NaBiMoWO8 is known to have a band gap of about 3.24 eV.

BiPd is a metal (E_g = 0 eV).

BaBiClO2 is a wide-gap material whose band gap is about 3.71 eV.

The conduction band of KBiFe2O5 lies 1.6 eV above its valence band.